Consider BaZn(TeO3)Cl2, which has a band gap of about 4.48 eV.

How wide is the band gap in Te3Cl2? It's approximately 1.52 eV.

GeTe and MnZnTe2 have band gaps of 0.7 and 2.0 eV, respectively.

The valence and conduction bands of CuGaTe2 are separated by 1.23 eV.

Consider HfS1.81Te0.19, which has a band gap of 0.88 eV.

The band gap of In2Te3 is about 1.0 eV.

Hg3Te2UCl6 is a semiconductor with a band gap of approximately 2.6 eV.

PbBi4Te7 and RuTe2 have band gaps of 0.2 and 0.25 eV, respectively.